Energy gap
- Pr4Se3O4: 1.87 eV
- AgBi(PSe3)2: 1.4 eV
- ZnCu1.6Ag0.4SnSe4: 0.95 eV
- GeSe: 1.16 eV
- GeS0.39Se0.61: 1.33 eV
- PbTe0.5Se0.35S0.15: 0.33 eV